The band gap is 0.5 eV for PtAs₂, 0.47 eV for In0.91Ga0.09As, 0.68 eV for GaAs0.2Sb0.8, 0 eV for V₂AsC, 0.58 eV for Ga0.878In0.122As0.113Sb0.887 and 0.17 eV for CaAs₃.